Some typical values of the band gap are 1.26 eV for Cu2GeS1.2Se1.8 and 2.1 eV for Cu₂O.